Reported measurements

- LaPO4 (P21/c, for P): NMR shielding span (experimental) 36.2 ppm
- CaH4SO6 (C2/c, by solid-state NMR, on a powder, for Ca): NMR shielding span (experimental) 43 ppm
- SnF2 (C2/c, at the wider of two tin sites, at room temperature, from NMR spinning-sideband intensities, on a commercial sample, for Sn): NMR shielding span (experimental) 990 ppm
- Ca(HO)2 (P-3m1, by solid-state NMR, on a powder, for Ca): NMR shielding span (experimental) 36.5 ppm